Measured properties

## Nd11Ni4In9 (Cmmm, polycrystal)
Experimental results
unit cell: b = 22.084 Å

## NaGdRe4H8O20 (P-4n2)
Experimental results
unit cell: a = 12.483 Å, c = 5.728 Å, 13.13 Å³ per atom

## C7H11CuI2N2 (C2/m, 296 K)
Experimental results
unit cell: 12.62 Å³ per atom

## KGePO5 (Pna21)
Experimental results
unit cell: a = 12.601 Å, b = 6.305 Å, c = 10.003 Å, 12.42 Å³ per atom

## RhPb2F7 (P21/c)
Experimental results
unit cell: 14.57 Å³ per atom

## MnH8N4Cl2 (C2/m)
Experimental results
unit cell: 10.02 Å³ per atom

## SnH5C3I3N (Cm, 293 K)
Experimental results
unit cell: 19.90 Å³ per atom

## H2C2NOF3 (P212121, 143 K)
Experimental results
unit cell: a = 4.547 Å, b = 5.947 Å, c = 14.731 Å, 11.06 Å³ per atom

## CH2N2 (P21/c, 293 K)
Experimental results
unit cell: 8.89 Å³ per atom

## K2H5F7 (P21/c)
Experimental results
unit cell: 12.23 Å³ per atom

## BaEu6Si3B6H2O26 (P6mm, 293 K)
Experimental results
unit cell: a = 10.807 Å, c = 4.73 Å, 10.87 Å³ per atom

## UAgTeO7 (Pbca, 296 K)
Experimental results
unit cell: a = 7.085 Å, b = 11.986 Å, c = 13.913 Å, 14.77 Å³ per atom

## Ti3AlCN (P63/mmc)
Experimental results
unit cell: a = 3.04 Å, c = 18.414 Å

## Sr5Cr3ClO12 (P63)
Experimental results
unit cell: a = 10.125 Å, c = 7.328 Å, 15.49 Å³ per atom

## Fe3Pd (Pm-3m)
Experimental results
unit cell: a = 3.818 Å, 13.91 Å³ per atom

## NaNpH2O4 (P212121, 298 K)
Experimental results
unit cell: a = 5.89 Å, b = 7.63 Å, c = 8.154 Å, 11.45 Å³ per atom

## Fe2RuGe (F-43m, disordered inverse Heusler (XA, Hg2CuTi type), 300 K)
Experimental results
unit cell: a = 5.879 Å

## La3Cr2N6 (I4/mmm)
Experimental results
unit cell: a = 3.853 Å, c = 20.508 Å

## Pu2Ni17 (P63/mmc)
Experimental results
unit cell: a = 8.29 Å, c = 8.01 Å, 12.55 Å³ per atom

## Ni2Mo3N (P4132)
Experimental results
unit cell: a = 6.634 Å, 12.17 Å³ per atom

## HfTe3 (P21/m)
Experimental results
unit cell: c = 10.052 Å

## ThGeO4 (I41/amd, powder)
Experimental results
unit cell: a = 7.238 Å, c = 6.53 Å

## SrCu2GeSe4 (Ama2)
Experimental results
unit cell: a = 10.807 Å, b = 10.735 Å, c = 6.541 Å

## BaBiAu (P63/mmc)
Experimental results
unit cell: a = 4.886 Å, c = 9.241 Å, 31.84 Å³ per atom